Some typical values of the gap are 3.0 eV for Na₆ZnSe₄, 2.36 eV for Na₂ZnGe₂Se₆, 1.73 eV for NaSbS₂ and 2.17 eV for NaSnAsS₄.